| Material | $E_g$ (eV) |
|---|---|
| UIrGa | 0 |
| FeGeU | 0 |
| uranium antimonide (USb) | 0 |
| uranium tetraboride | 0 |
| uranium dialuminide | 0 |
| UIn3 | 0 |